Some typical values of the band gap are 0.27 eV for Sr(ZnSb)2, 3.6 eV for SrSi6N8, 1.63 eV for SrTiN2, 1.93 eV for SrBi2O6, 0 eV for SrRu2As2 and 0 eV for SrPd2Sb2.